TaNi2Al has no bandgap: it is a metal.

Tb2Al3Si2 has no bandgap: it is a metal.

What is the bandgap of Al2Y? It has none, as it is a metal.

It takes around 4.39 eV to lift an electron across the bandgap of cuprous tetrachloroaluminate.

The bandgap of zirconium dialuminide is 0 eV, as it is metallic.

For Al5C3N, the bandgap is 2.2 eV.